The accepted value for the band gap of La₃SnGa₅O₁₄ is around 4.6 eV.

Eg(Cs₂Ga₂Se₅) = 2.08 eV.

Eg(NiGa₂S₄) = 1.5 eV.

Ga₂SnTa₅ is a metal (Eg = 0 eV).

The accepted value for the band gap of Ga0.6In0.4As is 0.9 eV.

What is the band gap of TiGa₃? It has none, as it is a metal.

What is the band gap of Nb₅GaSn₂? It has none, as it is a metal.

TlGaS₂'s band gap is 2.45 eV.

The band gap of AgGaGe₂Se₆ is approximately 2.15 eV.

The band gap of Ga0.877In0.123As0.112Sb0.888 is approximately 0.58 eV.